Experimental results

| composition | work function [eV], measured |
|---|---|
| W (Im-3m, (311) face) | 4.46 |
| Ag (Fm-3m, surface, (100) face, fcc) | 4.43 |
| GaSe (R-3m, film, 1 layer) | 4.1 |
| Bi (R-3m, film) | 4.34 |